| Crystal | Band-gap energy (eV) |
|---|---|
| Na2KSb | 1.0 |
| table salt | 8.7 |
| Na6Cd7S10 | 2.62 |
| NaSb | 0.82 |
| sodium antimonide (Na3Sb) | 1.1 |
| sodium hexatitanate | 3.5 |
| Na2BaSnS4 | 3.27 |
| NaTePO5 | 3.83 |
| sodium iodide (NaI) | 5.9 |
| NaYbO2 | 4.5 |